For Ba₃Sc₂Cu₂Se₂O₅, Eg = 3.09 eV.

Take the bandgap of BGGSe to be 2.22 eV.